Band gap
- BaLa₂Ti₃O₁₀: 3.33 eV
- Ba₃SiO: 0.62 eV
- Ba₃Si₆O₁₂N₂: 5.25 eV
- Ba₂SnSe₃F₂: 2.49 eV